compound, source, value [GPa]
"GaAgSe2 (I-42d): Approximate pressure of the continuous structural transition of AgGaSe2 from chalcopyrite to a slightly distorted, apparently monoclinic phase, preceded by softening of the transverse acoustic phonons", experimental, 2.6
"TiSi2 (Fddd, powder, 295 K): Pressure up to which TiSi2 was seen to keep its C54 structure at room temperature (the highest pressure reached, so a lower bound on any transition pressure, not a transition)", experimental, 52
"PbS (Fm-3m, alpha (B1) to beta (orthorhombic)): alpha to beta transition", experimental, 2.2
"La2O3 (P-3m1, powder): Zero-pressure bulk modulus B0 = -V dP/dV of A-type La2O3, from the fall of cell volume with pressure (equation of state with V0 = 82.2 A^3 per formula unit and B0' = 6.0)", experimental, 113
"PbF2 (Fm-3m): Hydrostatic pressure needed to transform cubic fluorite β-PbF2 into orthorhombic Pnma (PbCl2-type) α-PbF2; the transformation is sluggish, uncertainty 0.1 GPa", experimental, 0.4
"NbO2 (I41/a, powder, distorted rutile (alpha)): alpha-NbO2 to beta-NbO2, onset on compression", experimental, 5
"Ga2Au (Fm-3m): Zero-pressure bulk modulus, -V dP/dV, of cubic AuGa2 from its measured volume against pressure (positive: the volume shrinks as pressure rises; zero-pressure cell volume 224.5 A^3; uncertainty 5 GPa)", experimental, 81
"Hf (P6/mmm, omega (simple hexagonal) to beta (bcc), 300 K): omega to beta on compression", experimental, 65
"WS2 (P-6m2, film, 1 layer, 295 K): Hydrostatic pressure at which the direct-exciton photoluminescence of monolayer WS2 on silicon vanishes, which the authors take as the direct-to-indirect gap crossover", experimental, 0.73
"LaCo5 (P6/mmm, powder, hexagonal CaCu5-type, 300 K): isostructural magneto-elastic collapse of the c axis", experimental, 10
"AlAsO4 (P3121, powder, alpha, quartz-like (berlinite type), 300 K): quartz-type to high-pressure crystalline phase, on compression; value stated jointly for both arsenates", experimental, 9
CuSbS2 (Pnma): Zero-pressure bulk modulus K0 of Pnma CuSbS2 from a third-order Birch-Murnaghan fit (K' = 6.9) to the volume under hydrostatic compression from 0 to 10.7 GPa; uncertainty 3 GPa, experimental, 49
"ZnCO3 (R-3c): Zero-pressure bulk modulus, -V dP/dV, from a Birch-Murnaghan fit to the fall of the cell volume under pressure up to 50 GPa at room temperature, with no phase transition in that range", experimental, 126.8
"Mn2O3 (Ia-3, powder, cubic bixbyite to orthorhombic Cmcm, 300 K): onset of cubic Ia-3 to orthorhombic Cmcm on compression", experimental, 18.5
"BaMoO4 (I41/a, powder): Zero-pressure bulk modulus of scheelite BaMoO4 from the fall of its volume under hydrostatic pressure up to about 5.8 GPa (second-order Birch-Murnaghan fit, K' = 4)", experimental, 56
"Si (Fd-3m, diamond cubic, 300 K): third-order combination E3 = C144+2C166, earlier experiment (ref. 31)", experimental, -687
"LaCo5 (P6/mmm, powder, 295 K): Pressure at which the c axis shows an anomalous extra contraction (isostructural collapse, symmetry unchanged, a axis smooth) on compression at room temperature", experimental, 10
"CaKFe4As4 (P4/mmm, tetragonal, hybrid of ThCr2Si2-type structure): first half-collapsed tetragonal transition under hydrostatic pressure", experimental, 4
"NiH2SO5 (C2/c, (C2/c setting): Linear modulus of the a axis (C2/c setting, a = 6.826 A) of monoclinic NiSO4·H2O under hydrostatic pressure (not uniaxial stress), M = -a dP/da at zero pressure, fitted from 0 to 2.30 GPa; positive means that a shortens under pressure", experimental, 401
"InTe (Fm-3m): Approximate pressure at which face-centred cubic (Fm-3m) InTe transforms, on compression, to the primitive cubic (Pm-3m) phase", experimental, 15
"C14H10 (P21, powder): Onset pressure, on hydrostatic compression in helium, of the transition of phenanthrene from the herringbone P21 structure to a triclinic P1 phase with parallel molecules; no transition was seen at lower pressure", experimental, 7.8
"Ti (P63/mmc, powder, 295 K): Shrinkage of the volume of hcp α-Ti under pressure at room temperature, given as the zero-pressure bulk modulus B0 = -V dP/dV of a third-order Birch-Murnaghan fit to volumes up to about 14.5 GPa (with B0' = 3.9 and V0 = 10.66 cm3/mol)", experimental, 117
"NbP (I41md): Approximate pressure at which the first-order Raman frequencies of NbP, which rise with pressure, change slope (attributed to an electronic Lifshitz transition)", experimental, 9
"FeCr2O4 (Fd-3m, powder, cubic spinel to tetragonal, 300 K): cubic to tetragonal on compression", experimental, 12
"YVO4 (I41/amd): Pressure at which zircon-type (I41/amd) YVO4 is seen to turn into scheelite (I41/a) on compression, marked by the sudden drop of its band gap (an observed onset, not the equilibrium pressure)", experimental, 7.4
"AlH3 (R-3c, powder, 295 K): Zero-pressure bulk modulus K0 = -V dP/dV (positive: volume shrinks under pressure), from a third-order Birch-Murnaghan fit (K0' = 3.6) to the room-temperature volume of alpha-AlH3 up to about 50 GPa; uncertainty 0.4 GPa", experimental, 45.3
"AgCl (Fm-3m, powder, 473 K): Pressure at which compressed AgCl takes the CsCl-type (B2) structure at 200 °C. It is reached from rocksalt by way of KOH-type and TlI-type intermediate phases, so this is the pressure of the last step, TlI type to CsCl type; the CsCl type lies on the high-pressure side", experimental, 17
"Bi2Te3 (R-3m, powder, 295 K): Pressure at which R-3m Bi2Te3 transforms to phase II, indexed as monoclinic C2/m, on compression in helium at room temperature (the transition is hysteretic, so this is an upper bound on the equilibrium pressure)", experimental, 8
"GaAgO2 (R-3m, 3-layer polytype, powder, 295 K): Zero-pressure bulk modulus, -V dP/dV, of delafossite AgGaO2 from cell volumes measured between 1.7 and 9.7 GPa at room temperature (third-order Birch-Murnaghan fit, B' fixed at the calculated 4.47, V0 = 144.08 A^3)", experimental, 169
"CN (Pnnm, powder): Zero-pressure bulk modulus B0 (±20 GPa) describing how the volume of Pnnm CN shrinks with pressure: third-order Birch fit (B' = 3.4, V0 = 6.04 Å3 per atom) to volumes measured on decompression from 65 to about 12 GPa", experimental, 400
"BaTiO3 (Amm2): Critical pressure at which the ferroelectric orthorhombic-tetragonal transition temperature, which pressure lowers, reaches 0 K, so that the orthorhombic phase no longer exists above it; extrapolated from the squared transition temperature, which is linear in pressure above 4 GPa", experimental, 6
"LiTaO3 (R3c, powder): Approximate pressure at which LiTaO3 loses its ferroelectricity on compression, attributed to the structural transition from R3c to Pnma", experimental, 37